| Compound | $E_g$ (eV) |
|---|---|
| NH4Zn2BO3Cl2 | 6.53 |
| K2PdCl4 | 1.83 |
| RbGeCl3 | 3.9 |
| Cu(OH)Cl | 2.4 |
| La5As2S9Cl3 | 2.87 |
| WO2Cl2 | 2.8 |
| Bi2YO4Cl | 2.5 |
| Ag6PS5Cl | 2.01 |
| CuAlCl4 | 4.39 |
| TlCl | 3.2 |